Laboratory data

[lab-measured] Fe2As (P4/nmm): Size of the ordered moment per atom on the Fe site with the larger moment, in the antiferromagnetic ground state (ferromagnetic Fe trilayers alternating in sign along c); temperature not given in the source: value = 2.05 muB
[lab-measured] Ni3TeO6 (R3, powder): Ordered moment per Ni atom at about 3 K in the collinear antiferromagnetic ground state (ferromagnetic ab planes stacked antiferromagnetically along c, cell doubled along c, moments along c), refined as equal on the three Ni sites: value = 2.03 muB
[lab-measured] CrB2 (P6/mmm): Ordered moment per Cr atom in the low-temperature incommensurate cycloidal (flat spiral) state, with q = (0.285, 0.285, 0) and spins turning in the a-c plane; uncertainty 0.1 muB: value = 0.5 muB
[lab-measured] YVO3 (Pnma): Total ordered V moment in the C-type antiferromagnetic monoclinic P21/c (P21/a) phase, above its 77 K transition from Pnma (not a low-temperature saturation value): lower end of the reported range of 1.05 to 1.11 muB: value = 1.05 muB
[lab-measured] La(CoP)2 (I4/mmm, 2 K): Spontaneous moment per Co atom in the ferromagnetic ground state of LaCo2P2 at 2 K, with the field along the easy a axis: value = 0.46 muB
[lab-measured] MnO2 (Pnma, powder, 10 K): Ordered moment per Mn atom of MnO2 in the rutile structure (beta-MnO2, helical antiferromagnetic order) at 10 K; the value for the rutile phase itself, not a difference from the Pnma phase: value = 2.35 muB